BiPdTe
Energy gap: 0 eV

CePd₂Al
Energy gap: 0 eV

Pd₂Se
Energy gap: 0 eV

CuPd
Energy gap: 0 eV

Pd
Energy gap: 0 eV

Pd₂SnU₂
Energy gap: 0 eV

PdSSe
Energy gap: 0.65 eV

BiPd₂
Energy gap: 0 eV

P₃Pd₇
Energy gap: 0 eV

PdTh₂
Energy gap: 0 eV